Cu2PbO2 is a semiconductor. Its band gap is about 1.7 eV.

What is the band gap of Ba3SiO? It is 0.62 eV.

It takes 1.6 eV to lift an electron across the band gap of KBiFe2O5.

HoFeO3 (Eg = 2.07 eV) is a semiconductor.